The bandgap of Ru₂Ge₃ (high-temperature) is 0.34 eV. For Tl₂GeTe₅, the bandgap is 0.17 eV. It takes 0.7 eV to lift an electron across the bandgap of germanium monotelluride (GeTe). Take the bandgap of Ge0.825Sn0.175 to be about 0.38 eV. CeCoGe₃ is a metallic conductor, and has no bandgap. How wide is the bandgap in ZrGeTe₄? It's 0.5 eV. How wide is the bandgap in Ga₄Pb₄GeS₁₂? It's approximately 2.35 eV. Take the bandgap of Sr0.25Pb1.75GeSe4 to be 1.45 eV. Another example is Nd₄(GeS₄)₃, with a bandgap of 2.62 eV. Ge₇Ir₃ is a metal (Eg = 0 eV).